Some typical values of the band gap are 1.83 eV for K2PdCl4, 1.04 eV for K2Cu2Sn2Se6, 2.35 eV for (K3I)SmB12(GaS4)3, 0.5 eV for K0.8Fe1.6Se2, 2.38 eV for K2Na2Sn3S8 and 2.55 eV for K2PdC2.